Ca3N2 is a semiconductor. Its bandgap is 1.55 eV.

Ca6Sb0.94Bi1.06N2 is a semiconductor whose bandgap is approximately 1.1 eV.

How wide is the bandgap in ZnGeN2? It's 3.3 eV.

Zn2NBr exhibits a bandgap of approximately 3.28 eV.

The bandgap in C8H6Cl2N2 amounts to about 3.8 eV.

The valence and conduction bands of Na2FeH4C5(N2O)3 are separated by about 2.45 eV.